It takes 3.5 eV to lift an electron across the band gap of zinc aluminum selenide. For ZnSc2S2.8Se1.2, the band gap is approximately 1.83 eV.